Ce2O3
Band-gap energy: 2.4 eV

CePt3Si
Band-gap energy: 0 eV

CeClO
Band-gap energy: 3.05 eV

Ce2TeO2
Band-gap energy: 2.1 eV